Measured properties

| compound | unit cell, measured |
|---|---|
| SmCo9Si4 (I4/mcm) | a = 7.786 Å, c = 11.505 Å, 12.45 Å³ per atom |
| NaAuSe2 (P21/c) | b = 8.374 Å |
| TiGaNi6 (Pm-3m) | a = 3.599 Å |
| K2SeO4 (Pnma) | a = 7.661 Å, b = 6.003 Å, c = 10.466 Å, 17.19 Å³ per atom |
| ZrCo (Pm-3m) | a = 3.181 Å, 16.09 Å³ per atom |
| PRh2 (Fm-3m) | a = 5.498 Å, 13.85 Å³ per atom |
| KLiSe (P4/nmm, powder) | a = 4.517 Å, c = 7.241 Å |
| C7H10N2O2 (P-1, 293 K) | 9.67 Å³ per atom |
| ZrCl2 (R3m, 3-layer polytype) | a = 3.382 Å, c = 19.378 Å |
| Zr5CuBi3 (P63/mcm, 293 K) | a = 8.871 Å, c = 6.025 Å, 22.81 Å³ per atom |
| PrNi5Sn (P63/mmc) | c = 19.794 Å |
| Cd2SiO4 (Fddd) | b = 9.802 Å |